Some typical values of the band gap are 0.47 eV for In0.91Ga0.09As and 0 eV for LaNiAsO.